Fe0.63Ni0.37 (Fm-3m, 4 K) | measured | elastic constant C11 154.5 GPa
GaN (F-43m, 4.7 K) | measured | elastic constant C11 285 GPa
Mo (Im-3m, 300 K) | measured | elastic constant C11 462 GPa
Ca(HO)2 (P-3m1) | measured | elastic constant C11 102.8 GPa
CsNiCl3 (P63/mmc, 295 K) | measured | elastic constant C11 35.8 GPa
HgSe (F-43m, 0 K) | measured | elastic constant C11 69 GPa
MgO (Fm-3m, rocksalt) | measured | elastic constant C11 297.1 GPa
NaAl(SiO3)2 (C2/c) | measured | elastic constant C11 274 GPa